| Material | Band-gap energy (eV) |
|---|---|
| BaCu3InS4 | 2.02 |
| LaBS3 | 3.18 |
| bismuth disulfide (BiS2) | 1.1 |
| Cs2Ga2S5 | 2.91 |
| Ba2ZnS3 | 3.18 |
| CuGa3S5 | 2.4 |